LiNb0.3Ta0.7O3 has a wider forbidden gap (4.09 eV) than LiNbO3 (4.0 eV).

Sr5Nb4O15 has a forbidden gap of 4.04 eV.

Pb2NbO2(SeO3)2Cl possesses a forbidden gap of 3.67 eV.

Nb3Al is metallic, so its forbidden gap is 0 eV.

Nb2SC has no forbidden gap: it is a metal.